Measured properties

[measured] GaN (F-43m, film, 2 K): Band-gap renormalisation coefficient K of Si-doped cubic GaN, with gap change = K n^(1/3) for free-electron density n in cm-3; negative means the gap narrows with Si doping. Deduced from the 2 K photoluminescence edge at n of about 5e19 cm-3 after subtracting an estimated 240 meV of band filling: value = -5.7 10^-8 eV cm